{"formula": "Ta (P42/mnm, film): start of the range (700 to 800 °C) in which metastable tetragonal beta-Ta turns into bcc Ta on heating", "source": "experimental", "value [°C]": 700}
{"formula": "ZnNi (P4/mmm): Peritectoid temperature (Ni) + β = NiZn in the Ni-Zn system: on heating above it, tetragonal NiZn (50.0 at.% Zn) gives way to the CsCl-type β phase plus Ni-rich fcc solid solution", "source": "experimental", "value [°C]": 804}